Energy gap
- Rb3Na(MoO4)2: 4.84 eV
- NaK3Sn3Se8: 2.2 eV
- Na2HC3N3O3: 5.06 eV
- NaAl11O17: 6.0 eV
- NaSbTe2: 0.47 eV
- NaBiO3: 2.6 eV